RbEr₂AsS₇ ($E_g$ = 2.42 eV) is a semiconductor.

Er₂S₃ is a semiconductor with a band gap of 2.58 eV.

The valence and conduction bands of CsZnErTe₃ are separated by about 2.12 eV.

ErPd₂Sn has a band gap of 0 eV. It is a metal.

For Er₂Al₃Si₂, the band gap is zero.

The conduction band of ErMnO₃ lies about 1.6 eV above its valence band.